The band-gap energy is 0.08 eV for GdPdBi and 0.05 eV for LaPdBi.